Experimental results

EuPSe3 (P21/c) by measurement -> unit cell a = 6.957 Å
La2Au5F21 (P41212) by measurement -> unit cell a = 8.368 Å, c = 26.022 Å, 16.27 Å³ per atom
HfMo2Se8Cl14O2 (P21/c) by measurement -> unit cell 25.78 Å³ per atom
TbCuH3SO7 (Pnma, 223 K) by measurement -> unit cell a = 13.975 Å, b = 6.209 Å, c = 6.375 Å, 10.64 Å³ per atom